The band gap of CuBaSiTe3 is 1.65 eV.

CeCuAl3 is a metallic conductor, and has no band gap.

RbHfCuSe3 and CuNbO3 (monoclinic) have band gaps of 1.2 and 2.0 eV, respectively.

For ScCuCa0.03O2, the band gap is 3.9 eV.

Take the band gap of SrNdCuS3 to be about 1.94 eV.